Laboratory data

compound & method & optical gap [eV] \\
\hline
BN (P-6m2, film, 1 layer, UV-vis absorption) & experiment & 5.83 \\
SnS0.8Se1.2 (P-3m1, piezoreflectance, 300 K) & experiment & 1.53 \\
Ar (Fm-3m, n=1 exciton in vacuum-ultraviolet absorption) & experiment & 12.06 \\
Lu2SO2 (P-3m1, at an unstated temperature, by diffuse reflectance, on a powder) & experiment & 4.48 \\
K2PtI6 (P4/mnc, powder) & experiment & 1.36 \\
In1.96Sn0.04O3 (Ia-3, doped, cubic bixbyite, optical absorption) & experiment & 4.17 \\
C5H6IN3O2 (P212121, UV-Vis transmission cutoff) & experiment & 2.53 \\
MoS0.9Se1.1 (P63/mmc, 1 layer, A exciton in transmission, 0 K) & experiment & 1.8 \\
K2TeBr6 (P21/c, optical) & experiment & 2.17 \\
V2O3 (C2/c, roughly, at 100 K, by reflectance and ellipsometry, on a polycrystalline film) & experiment & 0.5 \\
SnO2 (P42/mnm, film, optical spectroscopy) & experiment & 3.96 \\
Cs2WO1.3Cl4.7 (Fm-3m, diffuse reflectance) & experiment & 1.35 \\
Li2In2SiS6 (Cc, at an unstated temperature) & experiment & 3.61 \\
BN (R3m, film, 1 layer, deep-UV reflectance contrast, 4 K) & experiment & 6.15 \\
Cs3Sb2Cl9 (P321, UV-vis absorption edge, 295 K) & experiment & 2.86 \\
Ag3AsO4 (P-43n, from a Tauc plot for direct transitions, at an unstated temperature, by diffuse reflectance, on a powder) & experiment & 1.55 \\